Band gap
- iron(II) sulfide (FeS): 0.1 eV
- SrNdCuS3: 1.94 eV
- MgY6Si2S14: 2.26 eV
- Cd4SiS6: 2.75 eV
- Ba2FeSbS5: 0.95 eV
- Ba8Sn4S15: 2.31 eV